{"formula": "ZrN (Fm-3m)", "source": "measured", "bulk modulus [GPa]": 216}